$E_g$(K₂SnAs₂S₆) = 1.89 eV.

Li₂CoSn₃S₈ ($E_g$ = 1.36 eV) is a semiconductor.

Si0.096Ge0.882Sn0.022 is a semiconductor. Its band gap is 0.74 eV.

Pb2.2Sn0.8O4's band gap is 2.5 eV.

$E_g$(Pb0.94Sn0.06Se0.94Te0.06) = 0.16 eV.

Take the band gap of Ag₂BaSnS₄ to be 1.88 eV.

ZnSnP₁₄ has a 1.6 eV band gap.

What is the band gap of Tl₂SnS₃? It is 1.44 eV.

ScPd₂Sn has no band gap: it is a metal.

CsGaSnS₄'s band gap is 3.02 eV.